Another example is CrSbSe3, with a gap of 0.7 eV. CrI3 is known to have a gap of around 1.2 eV. BaCr2As2 is a metallic conductor, and has no gap. CrAs is a metallic conductor, and has no gap. CrTe has no gap: it is a metal. The gap of CrB2 is 0 eV, as it is metallic.